The valence and conduction bands of Cs2KBiCl6 are separated by 3.35 eV. It takes approximately 5.95 eV to lift an electron across the band gap of Cs2NaLa0.995Ce0.005Br6.